The bandgap of PrTi₂Al₂₀ is 0 eV, as it is metallic.

The conduction band of praseodymium ruthenate lies 0.25 eV above its valence band.

With a bandgap of 3.7 eV, Pr₂TeO₆ is a wide-gap material.

Polonium has a bandgap of 0 eV. It is a metal.

What is the bandgap of Ce₂PdIn₈? It has none, as it is a metal.

Pd₂Sn is a metallic conductor, and has no bandgap.

What is the bandgap of LaPd₂Sb₂? It has none, as it is a metal.

Ca₃Pd₄Bi₈ is a metal, with no bandgap.

ErPdSb is a narrow-gap material. Its bandgap is approximately 0.28 eV.

Palladium diselenide (PdSe₂) is a narrow-gap material with a bandgap of 0.4 eV.